CaPtSi3 has no band gap: it is a metal. Ca2Al3Si4 is a metal (Eg = 0 eV). CaIrO3 has a 0.34 eV band gap. The valence and conduction bands of Ca0.95Mn0.05MoO4 are separated by 3.76 eV. The band gap of Ca3N2 is 1.55 eV. Ca2Sb2O7 is a wide-gap material. Its band gap is 4.02 eV.